Experimental results

- RbSbF6 (R-3): unit cell (measured) a = 7.67 Å